For Zr0.25Nb0.75, the band gap is zero. ZrI2 has a 0.1 eV band gap. How wide is the band gap in NaZrCuSe3? It's approximately 1.0 eV. Ba2Hf0.96Zr1.04S6 possesses a band gap of about 1.92 eV. Consider KZrCuSe3, which has a band gap of 0.9 eV. The band gap of ZrNi2Ga is 0 eV, as it is metallic. BaZr0.999Bi0.001O3's band gap is approximately 4.9 eV. ZrS2 is known to have a band gap of about 1.68 eV. ZrV2 has a band gap of 0 eV. It is a metal. Another example is BaHf0.54Zr0.46S3, with a band gap of 1.94 eV.